ZnCd₂Se₃ ($E_g$ = 1.99 eV) is a semiconductor. BaZn₂As₂ has a forbidden gap of 0.23 eV.